KHg
Energy gap: 0 eV

KTaN2
Energy gap: 2.5 eV